Values from experiment

- Ba2CoGe2O7 (P-421m, in the basal plane, 4 K): saturation moment per atom (experimental) 0.275 μB
- EuTiO3 (I4/mcm, powder, perovskite, slightly tetragonal at low temperature): saturation moment per atom (experimental) 1.346 μB
- Mn2CoAl (F-43m, polycrystal, 5 K): saturation moment per atom (experimental) 0.515 μB
- Tm0.25Dy0.75Al2 (Fd-3m, 2 K): saturation moment per atom (experimental) 3.08 μB
- Mn0.74Fe0.26NiSi (Pnma, 5 K): saturation moment per atom (experimental) 0.7943 μB
- CePdGa6 (P4/mmm, layered tetragonal, 2 K): saturation moment per atom (experimental) 0.1375 μB
- EuMg2Sb2 (P-3m1, trigonal CaAl2Si2-type, 1.8 K): saturation moment per atom (experimental) 1.4 μB
- SmNiC2 (Amm2, orthorhombic Amm2): saturation moment per atom (experimental) 0.08 μB
- LaCoAsO (P4/nmm, powder): saturation moment per atom (experimental) 0.0975 μB
- Mn2PdIn (F-43m, polycrystal, 2 K): saturation moment per atom (experimental) 0.115 μB
- MgFe2O4 (Fd-3m, 91% dense, 10 K): saturation moment per atom (experimental) 0.1765 μB
- Co2MnSi (Fm-3m, polycrystal, 4.2 K): saturation moment per atom (experimental) 1.235 μB
- Eu(AlSi)2 (P-3m1, 2 K): saturation moment per atom (experimental) 1.4 μB
- FeCo2Ge (Fm-3m, polycrystal): saturation moment per atom (experimental) 1.525 μB
- Eu2Co12As7 (P63/m, powder, 1.8 K): saturation moment per atom (experimental) 0.309 μB
- Sc2CoIr5B2 (P4/mbm, polycrystal): saturation moment per atom (experimental) 0.12 μB